Values from experiment

Si (Fd-3m, film): Nearest-neighbour Ga-Si bond length around dilute substitutional Ga in silicon (+/-0.01 A), 0.03 A longer than the host Si-Si bond of 2.35 A | measured | value 2.38 A